Experimental results

Task: give the experimental result for SnSO4 (Pnma, by ¹¹⁹Sn NMR, for Sn).
Answer: NMR shielding span 632 ppm

Task: give the experimental result for SnPHO3 (Cc, by ¹¹⁹Sn NMR, for Sn).
Answer: NMR shielding span 1140 ppm

Q: What NMR shielding span has been measured for VAg2PO6 (C2/m, by magic-angle spinning NMR, for V)?
A: 653 ppm.